Experimental results

## AgBiS2 (P-3m1, roughly, of Ag and Bi)
Lab-measured results
order-disorder temperature: 470 K